Band gap
- BaCsFe₄As₄: 0 eV
- CeFe₄P₁₂: 0.13 eV
- Hf₃Fe(CuS₄)₂: 0.22 eV
- HoFeO₃: 2.07 eV
- Lu₂Fe₃Si₅: 0 eV
- Fe₂O₃: 2.2 eV